Laboratory data

compound	value (experimental) [K]
InSb (F-43m, film): Ferromagnetic Curie temperature of InSb with 12% of the In replaced by Fe	250
U(SiPd)2 (I4/mmm): Temperature of the first-order transition from incommensurate to commensurate (q = (0,0,1)) antiferromagnetic order under 0.8 GPa of in-plane uniaxial (not biaxial) compressive stress along [010]; raised from 109 K at zero stress	112.5